Values from experiment

formula, source, linear thermal expansion coefficient [10⁻⁶/K]
"AuSn4 (Aea2, 298 K)", measured, 20
"Y (P63/mmc, in the basal plane, 295 K)", measured, 6
"KY(WO4)2 (C2/c, powder, 298 to 773 K)", measured, 9.4
"Bi1.9Te0.1LuO4.05Cl (P4/mmm, doped, tetragonal Sillen phase, in the basal plane, 298 to 973 K)", measured, 15
"CaCr2O4 (Pnma, 301 to 973 K)", measured, 9.5
"Ir9Re (Fm-3m, 295 to 495 K)", measured, 6.3
"Fe2N0.721C0.159 (P-31m, along c, 295 to 573 K)", measured, 17
"NbC (Fm-3m, polycrystal, 100% dense, 296 to 1273 K)", measured, 7.2
"Ga2O3 (C2/m, powder, along b, 295 K)", measured, 3.9
"PtSn4 (Ccce, along c, 298 K)", measured, 13
"LaCO3F (P-62c, powder, hexagonal bastnäsite, 298 K)", measured, 14
"C (P63/mmc, monolayer, graphene, in the basal plane, 297 to 320 K)", measured, -5.8
"Mo0.403V0.597 (Im-3m, 293 to 1073 K)", measured, 8.8
"In4Sn3O12 (R-3, ceramic, rhombohedral fluorite-derived M7O12, along c, 295 to 1628 K)", measured, 14
"Cd2Os2O7 (Fd-3m, powder, 295 K)", measured, 4.3
"BaFe0.8In0.2O2.61 (Pm-3m, 298 to 573 K)", measured, 9.7
"Zn (P63/mmc, polycrystal, 298 K)", measured, 30
"FeRh (Pm-3m, 295 K)", measured, 9.5
"Gd2Sn2O7 (Fd-3m, powder, 299 K)", measured, 8
"Bi4Si3O12 (I-43d, 300 to 1173 K)", measured, 7.1
"Nd2CuO4 (I4/mmm, powder, along c, 298 to 1123 K)", measured, 14
"MgScAlO4 (R-3m, in the basal plane, 273 K)", measured, 5.8
"Cs3Na(MoO4)2 (P-3m1, powder, along c, 298 to 723 K)", measured, 24
"EuTe (Fm-3m, 295 K)", measured, 14